Te2Pd is a metallic conductor, and has no forbidden gap. Consider Pr2TeO6, which has a forbidden gap of approximately 3.7 eV. The conduction band of Rb2Te lies 3.3 eV above its valence band. Li2GeTeO6 possesses a forbidden gap of approximately 4.65 eV.